| Compound | Band gap (eV) |
|---|---|
| Re2Zr | 0 |
| ReO3 | 0 |